The conduction band of HfS1.81Te0.19 lies 0.88 eV above its valence band.

HfMo2 is metallic, so its band gap is 0 eV.

Li2HfTeO6 is characterized by a band gap of 3.98 eV.

With a band gap of 1.13 eV, HfSe2 is a semiconductor.

Hf2InC is metallic, so its band gap is 0 eV.

Cs2HfCl6 has a band gap of 5.6 eV.